The band gap of Y2InSbO7 is around 2.62 eV.

YRh3B is a metal, with no band gap.

Pb3Y is a metal (Eg = 0 eV).

Yttrium oxide (Eg = 5.6 eV) is an insulator.

Y3Os8B6 has no band gap: it is a metal.

For Y2PdGe3, the band gap is zero.